The band gap of ZnSnSb2 (0.4 eV) is narrower than that of Sr2ZnGe2O7 (4.31 eV).

Consider Mg0.27Zn0.73O, which has a band gap of approximately 3.92 eV.

For Zn, the band gap is zero.

K2Zn3S4 is a wide-gap material whose band gap is about 3.7 eV.

ZnI2's band gap is around 4.75 eV.